Sr0.93La0.07TiO3
Band gap: 3.15 eV

K2Ce(PO4)2
Band gap: 2.46 eV